| Material | Bandgap (eV) |
|---|---|
| Cu₂CdGeS₄ | 2.05 |
| Rb₂TiCu₂S₄ | 2.19 |
| Y6Ge2.5S14 | 1.71 |
| OsS₂ | 2.0 |